Values from experiment

EuZnSn (Pnma, at 4.2 K, by Mössbauer spectroscopy, for Eu) by measurement -> hyperfine field 23 T
BaFe2S3 (Cmcm, at 9 K, by Mössbauer spectroscopy, on a powder, for Fe) by measurement -> hyperfine field 14 T
MnCu2Sn (Fm-3m, at 10 K, by Mössbauer spectroscopy, for Sn) by measurement -> hyperfine field 20 T